Cs3ZnI5
Band gap: 4.33 eV

Li0.9Zn0.1Ge1.9Ga0.1N3
Band gap: 3.72 eV